The valence and conduction bands of BaBiBS₄ are separated by 2.34 eV.

The accepted value for the bandgap of LaSF is 2.8 eV.